Sr(ZnN)2 is characterized by an energy gap of 1.6 eV. Consider Zn3Pb3TeP2O14, which has an energy gap of approximately 4.9 eV. For ZnGa2GeN4, Eg = 3.02 eV. Zn0.5Mg0.5Ga2O4 is a wide-gap material whose energy gap is 4.75 eV. ZnSiP2 is a semiconductor. Its energy gap is about 2.1 eV. The energy gap in Li0.2Zn0.8Ge1.2Ga0.8N3 amounts to 3.16 eV.